Another example is Bi2ClIO2, with a band gap of approximately 1.86 eV.

The band gap in Sb0.4Bi0.6SeI amounts to about 1.34 eV.

Bi2Pb has a band gap of 0 eV. It is a metal.

Bi2Ir has a band gap of 0 eV. It is a metal.

The valence and conduction bands of KBi3S5 are separated by 1.26 eV.

Consider LiBiO3, which has a band gap of 1.63 eV.